Bandgap
- CeRu4P12: 0.08 eV
- CeAl3: 0 eV
- CeNi2Ge2: 0 eV
- CeMg: 0 eV
- CeSn3: 0 eV
- CeBe13: 0 eV